The band gap of La₃NbO₇ is 3.9 eV. Nb₂AlC has a band gap of 0 eV. It is a metal. For FeNb₄Se₈, the band gap is zero. Nb₂Se₃ is a metallic conductor, and has no band gap. How wide is the band gap in KCa₂Nb₃O₁₀? It's about 3.5 eV. Nb₃Pt is a metallic conductor, and has no band gap.